GdBi2ClO4 is a semiconductor whose band gap is around 2.34 eV. For Cs2WO1.3Cl4.7, E_g = 1.35 eV.